Energy gap
- CrSb₂: 0.16 eV
- Cr₂N: 0 eV
- Cr: 0 eV
- K₂Cr₃As₃: 0 eV
- CrPS₄ (C2): 2.0 eV
- CeCrB₄: 0 eV